Some typical values of the bandgap are 1.3 eV for cesium platinum iodide (Cs2PtI6), 1.79 eV for caesium triiodide, 1.02 eV for cesium titanium iodide, 1.69 eV for silver periodate (AgIO4), 2.32 eV for plumbous iodide, 2.71 eV for InI3 (P21/c), 2.59 eV for germanium diiodide, 4.75 eV for zinc diiodide, 1.55 eV for Sn2SbS1.5Se0.5I3 and 1.3 eV for iodine.